The band gap in CrBr3 amounts to 1.48 eV.

Another example is Cs2BiAgBr6, with a band gap of approximately 2.19 eV.

How wide is the band gap in NiBr2? It's 3.5 eV.

The conduction band of Rb3Sb2Br9 lies 2.48 eV above its valence band.